Table 8. Bandgap of some solids
Material	Eg (eV)
Hg2Ta2O7	1.8
zirconium silicate	6.5
indium gallium zinc oxide (InGaZnO4)	3.5
Ba2GdSbO6	4.46
V2Zn3O8	2.96
SrTa2O6 (orthorhombic)	4.4